For Ni3Si, the energy gap is zero.

It takes 2.02 eV to lift an electron across the energy gap of Ni0.5Zn0.5Fe2O4.

BiNi is a metallic conductor, and has no energy gap.

Ni2P has an energy gap of 0 eV. It is a metal.

ThNi5 has an energy gap of 0 eV. It is a metal.

LuNi4P2 has no energy gap: it is a metal.